The band gap of LiGe₂N₃ is 4.16 eV. What is the band gap of Li0.062Ni0.938O? It is 3.89 eV.